- KMgP3O9 (P-6c2): unit cell (lab-measured) a = 6.605 Å, c = 9.772 Å, 13.19 Å³ per atom